The band gap is 0.3 eV for Eu(MgBi)₂ and 2.54 eV for Li₂EuGeS₄.